What is the forbidden gap of C2H8CdI2N4S2? It is about 3.83 eV. The conduction band of naphthalene lies 5.0 eV above its valence band.